What is the band gap of ZrBe₁₃? It has none, as it is a metal. Cd0.9Be0.1Te is a semiconductor with a band gap of 1.72 eV. Be₁₃Eu is metallic, so its band gap is 0 eV. Take the band gap of Ag₂BaGeS₄ to be 2.12 eV. Barium manganese arsenide (BaMn₂As₂) (E_g = 0.86 eV) is a semiconductor. The band gap of BaGe₃ is 0 eV, as it is metallic.